The bandgap is 4.28 eV for BiB2O4(OH), 0.45 eV for Mn2O3, 1.1 eV for LuMnO3, 4.6 eV for LaMg0.6667Ta0.3333O3, 1.9 eV for Sm4Se3O4 and 4.06 eV for MgWO4.